The accepted value for the band gap of GaAs0.5Sb0.5 is approximately 0.81 eV. The accepted value for the band gap of Cs3Bi1.6Sb0.4Br9 is 2.52 eV. YbFe₄Sb₁₂ has a band gap of 0 eV. It is a metal. The band gap in Mg3Sb1.4Bi0.6 amounts to about 0.27 eV. LaSbSe₂O is known to have a band gap of approximately 1.0 eV. Ti0.95Sb0.05O2 is a wide-gap material whose band gap is about 3.1 eV.